Tl4PbTe3 and Tl2CdGeSe4 have band gaps of 0.19 and 1.71 eV, respectively.

How wide is the band gap in TlTaS3? It's 0.78 eV.

ThTl3 is a metal, with no band gap.

It takes 2.1 eV to lift an electron across the band gap of Tl4GeS4.

Tl2InGaTe4 and Tl2SnHgSe4 have band gaps of 0.88 and 1.26 eV, respectively.

TlBiP2Se6 possesses a band gap of 1.23 eV.

TlMg has no band gap: it is a metal.

The conduction band of AgTlSe2 lies approximately 0.72 eV above its valence band.